CdCNi₃
Band gap: 0 eV

cadmium(II) telluride (CdTe)
Band gap: 1.48 eV

BaCd₂P₂
Band gap: 1.46 eV

Cu₂CdSiS₄
Band gap: 2.45 eV

SrCdGeSe₄
Band gap: 1.9 eV

Cd₂P₃I
Band gap: 1.74 eV